The energy gap is 3.08 eV for AgLu(MoO4)2, 2.36 eV for BaTa2V2O11, 0.87 eV for silver bismuthate, 3.32 eV for Ti0.99Sn0.01O2, 1.79 eV for bismuth oxyiodide (BiOI) and 3.85 eV for BiPO4 (P21/c).